| Compound | E_g (eV) |
|---|---|
| LaGaS2O | 3.0 |
| Rb2Hg3Sn2S8 | 2.4 |
| AgLaSiS4 (P21/c) | 3.33 |
| ZnHg3S2Cl4 | 2.65 |
| Bi2Te2S | 0.22 |
| chromium antimony trisulfide (CrSbS3) | 0.9 |